Gap
- MnO: 3.6 eV
- La2O2SO4: 5.3 eV
- Sb5O7I: 3.3 eV
- CsBa2Nb3O10: 3.25 eV
- Ca2FeClO3: 2.19 eV
- Pr2TeO6: 3.7 eV